formula, source, value [1e5 erg/cm3]
"Fe (Im-3m, film): First-order cubic magnetocrystalline anisotropy constant K1 of bcc Fe with 5 wt% (1.6 at.%) Ta, lowered from 4.8e5 erg/cm3 in a pure Fe film of the same study (positive K1 means <100> easy axes)", experimental, 4.4